Table 1. Band-gap energy of some solids
Material	E_g (eV)
Zn₂Te₃O₈	3.75
LiH₃(SeO₃)₂	4.9
BeO	10.6
In₂O₃(ZnO)₃	2.6
VO₂	0.65
SrCuO₂	1.42